Measured properties

Q: What Grüneisen parameter has been measured for Nb (Im-3m, 298 K)?
A: 1.59.

Task: give the experimental result for KF (Fm-3m, 298.15 K).
Answer: Grüneisen parameter 1.45

Task: give the experimental result for NaF (Fm-3m, 298.15 K).
Answer: Grüneisen parameter 1.72

Q: What Grüneisen parameter has been measured for In (I4/mmm, 295 K)?
A: 2.48.

Task: give the experimental result for Au (Fm-3m, 295 K).
Answer: Grüneisen parameter 2.95

Task: give the experimental result for NaCl (Fm-3m, 298.15 K).
Answer: Grüneisen parameter 1.62

Q: What Grüneisen parameter has been measured for TeO2 (P41212, 295 K)?
A: 0.9.